Table 7. Energy gap of some solids
Material	Eg (eV)
RbSb	0.88
RbBe2BO3F2	8.18
Rb2Sn4S9	2.56
RbCaF3	10.9
RbH	4.91
Rb2Te	3.3